Band gap
- SrPd2P2: 0 eV
- SrPt4Ge12: 0 eV
- strontium bromoiodide (SrIBr): 5.7 eV
- SrZnSnSe4: 2.14 eV
- Sr2NiTeO6: 3.71 eV
- strontium iron molybdenum oxide: 0 eV